| Compound | E_g (eV) |
|---|---|
| SrLiAl₃N₄ | 4.7 |
| LiRh | 0 |
| trilithium bismuthide | 0.7 |
| LiMo₆Se₈ | 0 |
| LN | 4.0 |
| dilithium oxide | 8.0 |